| Compound | E_g (eV) |
|---|---|
| Cu3V2O8 | 2.0 |
| Na3VS4 | 2.1 |
| V2GeC | 0 |
| Ca3V2O8 | 3.55 |
| Mn2V2O7 | 1.75 |
| HfV2Ga4 | 0 |
| Mg2YVO6 | 2.9 |
| IrV2 | 0 |
| V3Au | 0 |
| OsV3 | 0 |